Measured properties

## FeGa3 (P42/mnm, subtracted, 300 K)
Measured results
thermal conductivity: 3.2 W/(m K)

## Bi2Te3 (R-3m, 300 K)
Measured results
thermal conductivity: 1.7 W/(m K)

## RbZn4As3 (P4/mmm, polycrystal, 97% dense, subtracted, 312 K)
Measured results
thermal conductivity: 1.61 W/(m K)

## SrFPbBiS3 (P4/nmm, 300 K)
Measured results
thermal conductivity: 0.86 W/(m K)

## CdP2 (P43212, 300 K)
Measured results
thermal conductivity: 15 W/(m K)

## FeSe1.8S0.2 (Pnnm, 98.9% dense, subtracted, 300 K)
Measured results
thermal conductivity: 6.07 W/(m K)

## NbO2 (I41/a, film, 52 nm, along c, 295 K)
Measured results
thermal conductivity: 2.9 W/(m K)

## CuInTe2 (I-42d, polycrystal, 295 K)
Measured results
thermal conductivity: 6.12 W/(m K)

## Cu2CdSnSe4 (I-42m, polycrystal, 295 K)
Measured results
thermal conductivity: 2.9 W/(m K)

## Nd0.85Fe4Sb12.00 (Im-3, 97% dense, subtracted, 300 K)
Measured results
thermal conductivity: 0.96 W/(m K)

## Tm2O3 (Ia-3, 300 K)
Measured results
thermal conductivity: 9.64 W/(m K)

## CaMg(SiO3)2 (C2/c, 300 K)
Measured results
thermal conductivity: 6.65 W/(m K)

## TmNiSb (F-43m, 295 K)
Measured results
thermal conductivity: 4.4 W/(m K)

## Ge0.86Sn0.14 (Fd-3m, 350 nm, 295 K)
Measured results
thermal conductivity: 3.7 W/(m K)

## YbCd2Sb2 (P-3m1, subtracted, 295 K)
Measured results
thermal conductivity: 1.86 W/(m K)

## Sr2IrO4 (I41/acd, polycrystal, 295 K)
Measured results
thermal conductivity: 2 W/(m K)

## BAs (F-43m, 295 K)
Measured results
thermal conductivity: 2400 W/(m K)

## Si3N4 (P63, in the basal plane, 300 K)
Measured results
thermal conductivity: 69 W/(m K)

## GaN (P63mc, in the basal plane, 300 K)
Measured results
thermal conductivity: 209 W/(m K)

## KTaO3 (Pm-3m, 300 K)
Measured results
thermal conductivity: 13.4 W/(m K)

## Y3Al5O12 (Ia-3d, 295 K)
Measured results
thermal conductivity: 10.7 W/(m K)

## Ag8SiS6 (Pna21, polycrystal, 303 K)
Measured results
thermal conductivity: 0.28 W/(m K)

## SiC (P63mc, 4-layer polytype, in the basal plane, 295 K)
Measured results
thermal conductivity: 471 W/(m K)

## Cu2CoTi3S8 (Fd-3m, subtracted, 298 K)
Measured results
thermal conductivity: 1.9 W/(m K)